Laboratory data

| formula | elastic constant C11 [GPa], experimental |
|---|---|
| Mo3Sb7 (Im-3m, 300 K) | 178 |